Measurements on LiH5CSNO4 (C2/c, 293 K) yield a unit cell of 8.79 Å³ per atom.

Measurements on Ca1.16Sr0.84SnGe2 (Pbam) yield a unit cell of a = 7.81 Å, b = 14.78 Å, c = 4.57 Å.

Measurements on CsYbSe2 (P63/mmc, 298 K) yield a unit cell of c = 16.549 Å.

Measurements on Yb8Ge3Sb5 (I4/mmm, 293 K) yield a unit cell of a = 15.896 Å, c = 6.821 Å, 26.93 Å³ per atom.

By experiment, one obtains for Al2ZnO4 (Fd-3m, nanostructure) a unit cell of a = 8.071 Å.

By experiment, one obtains for CuAsH3O5 (P-1) a unit cell of 10.14 Å³ per atom.

By experiment, one obtains for Fe0.9Ni0.1O2H (Pnma, doped, goethite (alpha), Pbnm setting, 300 K) a unit cell of a = 9.983 Å, b = 3.027 Å, c = 4.625 Å.

By experiment, one obtains for SrCaTi2O6 (Pnma) a unit cell of a = 5.473 Å, b = 7.732 Å, c = 5.471 Å.